Table 9. Band gap of some solids
Material	E_g (eV)
Cu2.07Zn1.06Ge0.86Si0.10Se4	1.36
Zn5CdSe6	2.43
CaZn2N2	1.9
zinc germanium diphosphide	2.2
ZnBaOS	3.9
Zn0.9Ge0.9Ga0.2N2	3.05
ZnLa2Se4	1.86
zinc tin antimonide (ZnSnSb2)	0.4
AuZn	0
ZnSe0.91Te0.09	2.42